Table 5. Band gap of some solids
Material	$E_g$ (eV)
Pb₃Ca	0
Zn₃Pb₃TeV₂O₁₄	3.68
UPb₃	0
Pb₅(VO₄)₃Cl	2.99
Pb₂Se₂O₇	3.49
Pb0.88Ge0.12Se	0.28
RbPbCO₃F	4.1
CsPbCO₃F	4.15
Pb0.8Sn0.2Te	0.2
Pb₂WO₅ (C2/m)	3.9